Some typical values of the energy gap are 1.4 eV for ZnIn2Te4 and 0 eV for TaTe2.